Li4P2S6 (E_g = 3.74 eV) is a wide-gap material. Li2TeS3 exhibits an energy gap of 1.95 eV.